composition, source, unit cell
CaPd5 (P6/mmm), measured, "a = 5.147 Å, c = 4.224 Å, 16.15 Å³ per atom"